| Material | $E_g$ (eV) |
|---|---|
| Pu₃S₄ | 0.5 |
| Cu₆PS₅Cl | 2.22 |
| Hg₃S₂I₂ | 2.25 |
| scandium(III) sulfide (Sc₂S₃) | 2.8 |
| LaS₃Y | 2.0 |
| Li₂ZnSnS₄ | 2.87 |